TeO3 exhibits a forbidden gap of around 3.25 eV.

NaCu2O2's forbidden gap is about 2.25 eV.